Some typical values of the energy gap are 1.3 eV for NaHfCuSe₃, 2.95 eV for Na₂Te₃Mo₃O₁₆, 4.2 eV for disodium tin trioxide, 2.71 eV for Na₂ZnSn₂S₆, 2.2 eV for Cu₃NaSn₂O₆ and 2.92 eV for Na₆CdS₄.